| Material | Bandgap (eV) |
|---|---|
| Cu2.10Zn1.02Ge0.77Si0.20Se4 | 1.41 |
| AgAlGeSe4 | 2.02 |
| SnMo6S6Se2 | 0 |
| ZnAl2Se4 | 3.5 |
| Tl3AsSe3 | 1.3 |
| Pd17Se15 | 0 |
| Zn5CdSe6 | 2.43 |
| Pb0.6Ge0.4Se | 0.4 |
| Ba2AsSbSe5 | 1.43 |
| SnZrSe3 | 1.07 |